Zn3Ga2Te6 exhibits a forbidden gap of about 1.53 eV. Eg(Hg3In2Te6) = 0.72 eV.